potassium fluoride
Bandgap: 10.8 eV

CH6BF4N3
Bandgap: 6.42 eV

Hg3TaF6
Bandgap: 0 eV

barium magnesium fluoride
Bandgap: 9.5 eV